| Crystal | Band gap (eV) |
|---|---|
| Cs3Bi2Br4.44I4.56 | 2.13 |
| Fe(IO3)3 | 2.1 |
| Tl4PbI6 | 2.35 |
| CuI | 3.0 |